| Compound | Gap (eV) |
|---|---|
| Ba2Hf0.96Zr1.04S6 | 1.92 |
| Zr₂Co | 0 |
| Ba₂ZrTiO₆ | 3.3 |
| zirconium trisulfide (ZrS₃) | 2.1 |
| Zr2.86N3.52O0.48 | 1.75 |
| SnZrSe₃ | 1.07 |
| ZrV₂ | 0 |
| Zr₅Si₃ | 0 |
| Ba₃Zr₂S₇ | 1.28 |
| Zr₂Fe | 0 |